formula	value (measured) [eV]
ZnSe (F-43m): Position of the deep level that dilute Cu doping introduces in ZnSe (the centre behind the red Cu emission), as an energy above the valence-band maximum (positive means up into the gap)	0.68
PbS (Fm-3m, film): Lowest optical gap reached in solution-grown f.c.c. Pb1-xHgxS films with up to about 33 at.% Hg. It belongs to the variant described as PbS alloyed with beta-HgS, whose gap and lattice parameter both fall as Hg content rises (the gap itself, not a shift)	0.2
Al2GaN3 (P63mc, film): Effective thermal barrier for the metastable neutral Ge donor to capture an electron and return to the negative DX state in Al0.65Ga0.35N (positive = barrier height; fit with the prefactor free, giving 5e8)	0.147
GaN (P63mc, surface, (1-100) face, wurtzite, 300 K): reduction of work function on H adsorption (difference, not absolute value)	0.2
LuPO4 (I41/amd, powder): Approximate rise of the band gap across LuxY1-xPO4 from YPO4 (x = 0) to LuPO4 (x = 1), i.e. gap of LuPO4 minus gap of YPO4; positive means that replacing all Lu by Y narrows the gap. Inferred from the shift of electron-trap depths, with hole traps unchanged	0.2
YVO4 (I41/amd): Photon energy of the charge-transfer emission band of a Pb2+ dopant in YVO4 (luminescence below the host's gap, after lattice relaxation; not a shift of the gap). The source gives neither the Pb amount nor the site; Pb2+ would be expected to replace Y rather than V	2.41
CeO2 (Fm-3m, film): Activation enthalpy of oxygen-vacancy mobility (migration plus association) at 50-100 °C in CeO2 with 10% of Ce replaced by Pr, at oxygen deficiency δ = 0.039; the source quotes about 0.6 eV for undoped ceria	0.79
FeBr2 (P-3m1, film, 1 layer): Depth of the topmost (Fe 3d) valence band below the Fermi level in one-layer FeBr2 on Bi(111), positive meaning below. It is the same as in a four-layer film, so the sheet stays insulating down to one layer. This is a band position, not the band gap	2.2